Values from experiment

compound, source, unit cell
TaAg7S6 (Pc), lab-measured, 20.77 Å³ per atom
LaRu4B4 (P42/n), lab-measured, "a = 7.541 Å, c = 4.012 Å"
"LaCoGe3 (I4mm, powder, tetragonal BaNiSn3 type, 300 K)", lab-measured, "a = 4.351 Å, c = 9.872 Å"
"KSn3As3 (Pnma, 173 K)", lab-measured, "a = 10.199 Å, b = 4.084 Å, c = 19.24 Å"
"LaTiI5O16 (P21/c, 293 K)", lab-measured, 15.39 Å³ per atom
PbBr2 (Pnma), lab-measured, "a = 8.02 Å, b = 4.71 Å, c = 9.48 Å, 29.84 Å³ per atom"
"C10H2F4O2S (P-1, 120 K)", lab-measured, a = 5.802 Å
"Ba2NaIO6 (Fm-3m, powder, 293 K)", lab-measured, a = 8.338 Å
"Ho3AlN (Pm-3m, powder)", lab-measured, a = 4.724 Å
"AgBiSe2 (P-3m1, powder)", lab-measured, "a = 4.205 Å, c = 19.65 Å"
"Ru0.98Co0.02Ge (P213, doped, B20 cubic, 293 K)", lab-measured, a = 4.833 Å
"C6H3O5N2Cl (P21, 293 K)", lab-measured, 12.12 Å³ per atom
"TiO2 (I41/amd, anatase, 300 K)", lab-measured, "a = 3.78 Å, c = 9.51 Å"
CuS (P63/mmc), lab-measured, "a = 3.796 Å, c = 16.36 Å, 17.01 Å³ per atom"
MgGa (I41/a), lab-measured, "a = 10.53 Å, c = 5.53 Å, 19.16 Å³ per atom"
"Mg(BeAs)2 (P-3m1, powder)", lab-measured, c = 6.436 Å
"C14H14I6Sn (Cc, 300 K)", lab-measured, 16.88 Å³ per atom
"InH10N3O14 (P21/c, 100 K)", lab-measured, 9.53 Å³ per atom
"RbBi2SeO3F5 (P-1, 293 K)", lab-measured, 15.81 Å³ per atom
NdMn2Si2 (I4/mmm), lab-measured, "a = 4.015 Å, c = 10.542 Å, 16.99 Å³ per atom"
"CH4ON4 (P-1, 296 K)", lab-measured, 9.20 Å³ per atom
"NaLaCl4 (P63/m, powder, 300 K)", lab-measured, "a = 7.567 Å, c = 4.346 Å"
"CaIrSi3 (I4mm, powder, 298 K)", lab-measured, c = 9.871 Å
Eu3InO (Pm-3m), lab-measured, a = 5.128 Å
"CaAu5 (F-43m, powder)", lab-measured, a = 7.747 Å
BaSr2Mn2Si4O14 (C2), lab-measured, 12.64 Å³ per atom
AgI (P6mm), lab-measured, "a = 4.599 Å, c = 3.762 Å, 34.45 Å³ per atom"
Li3As (P63/mmc), lab-measured, "a = 4.387 Å, c = 7.81 Å, 16.27 Å³ per atom"
"AsS (P21/c, 293 K)", lab-measured, 25.13 Å³ per atom
"Gd2SeO2 (P-3m1, 300 K)", lab-measured, c = 6.92 Å
Ca2VClO4 (Pbcm), lab-measured, "a = 6.311 Å, b = 7.14 Å, c = 11.052 Å, 15.56 Å³ per atom"
"CrN (Fm-3m, powder)", lab-measured, a = 4.135 Å